The forbidden gap of MnAl6 is 0 eV, as it is metallic.

LaAl2Ge2 is a metal, with no forbidden gap.

Consider aluminium nitride, which has a forbidden gap of 6.2 eV.

TaNi2Al is a metal (E_g = 0 eV).

What is the forbidden gap of NpAl2? It has none, as it is a metal.

MoAl2 has no forbidden gap: it is a metal.

The forbidden gap of AuAl is 0 eV, as it is metallic.

Ta3Al is a metal, with no forbidden gap.

Li5AlSe4 is characterized by a forbidden gap of 3.65 eV.

Calcium thioaluminate has a 4.63 eV forbidden gap.